{"formula": "Fe2O3 (R-3c, powder): Morin (spin-reorientation) temperature of bulk hematite: on cooling, the canted, weakly ferromagnetic antiferromagnet with spins in the basal plane becomes a pure antiferromagnet with spins almost along the hexagonal c axis", "source": "measured", "value [K]": 259.1}
{"formula": "LiCrTe2 (P-3m1): Néel temperature, from the paramagnet to A-type antiferromagnetic order (ferromagnetic (0001) Cr planes stacked antiparallel along c), from the susceptibility in a 0.5 T field perpendicular to c", "source": "measured", "value [K]": 148.4}
{"formula": "Y(Al2Fe)4 (I4/mmm): Néel temperature with about 0.4 excess Fe per formula unit substituting for Al on the 8j site (the 12-fold Al site, not the 14-fold 8i site). It falls from about 190 K in the stoichiometric compound, and the antiferromagnetic order changes from a cycloid to an amplitude-modulated wave (stated jointly for the Y and Lu compounds)", "source": "measured", "value [K]": 100}
{"formula": "MnNi2Ge (Fm-3m, film): Ferromagnetic Curie temperature (approximate) of an epitaxial Ni2MnGe film on GaAs(001), elongated along [001] by in-plane epitaxial compression (a = 5.65 A, c = 5.96 A) rather than by uniaxial stress; absolute value, not a change", "source": "measured", "value [K]": 320}
{"formula": "GaPO4 (P3121): Approximate temperature of the alpha-quartz to beta-quartz structural transition on heating, with 80% of the Ga in GaPO4 replaced by Al (Al0.8Ga0.2PO4); pure GaPO4 instead stays alpha-quartz type until it turns directly to beta-cristobalite near 1253 K", "source": "measured", "value [K]": 993}
{"formula": "Cr (Im-3m): Néel temperature (commensurate antiferromagnetic order) of Cr with 10.2 at.% Fe, lowered from 311 K in pure Cr", "source": "measured", "value [K]": 153}
{"formula": "Sm(MnSi)2 (I4/mmm): Temperature at which the low-temperature ferromagnetic state (Sm sublattice ordered) gives way to antiferromagnetism on warming, with 10% of Si replaced by Ge; 41 K for SmMn2Si2 in the same study", "source": "measured", "value [K]": 40}
{"formula": "MnCo2Si (Fm-3m, polycrystal): Ferromagnetic Curie temperature of MnCo0.2Fe1.8Si, with Fe in place of 90% of the Co (it falls with more Fe, to 220 K in MnFe2Si)", "source": "measured", "value [K]": 368}